Values from experiment

compound & method & unit cell \\
\hline
Y2NbTiO7 (Fd-3m, 298 K) & experiment & a = 10.181 Å \\
Nb2PC (P63/mmc, powder) & experiment & a = 3.28 Å, c = 11.5 Å \\
Ta5Si3 (P63/mcm) & experiment & c = 5.212 Å \\
Mn13Al4Si2Sb2O28 (C2/m) & experiment & 11.74 Å³ per atom \\
Cu2(OH)3Cl (Pnma, powder, atacamite, orthorhombic, Pnma setting) & experiment & a = 6.03 Å \\
MnH24C12S4N6O2 (P21/c, 200 K) & experiment & 10.80 Å³ per atom \\
CaH12CO9 (C2/c) & experiment & 8.21 Å³ per atom \\
Ba7Fe6CuF34 (C2/m) & experiment & 14.93 Å³ per atom \\
C12H36Cl12O6S6Tc3 (P-1, 200 K) & experiment & a = 8.703 Å, b = 8.968 Å, c = 13.901 Å \\
K2ZnH12S2O14 (P21/c) & experiment & 10.62 Å³ per atom \\
CsEuS2 (P63/mmc) & experiment & c = 15.991 Å \\
NiAsS (P213) & experiment & a = 5.688 Å \\